RhTa has no gap: it is a metal.

For B₄Rh₄Sm, the gap is zero.

CuRh₂Se₄ has a gap of 0 eV. It is a metal.

Rh₂P is a metal, with no gap.

Ce₇Rh₃ is metallic, so its gap is 0 eV.

Hf₂Rh is a metallic conductor, and has no gap.

LaRh₅ is a metallic conductor, and has no gap.

PuRh₃ is a metal ($E_g$ = 0 eV).

For La₃Rh₄Sn₁₃, the gap is zero.

The gap of Rh₅Y is 0 eV, as it is metallic.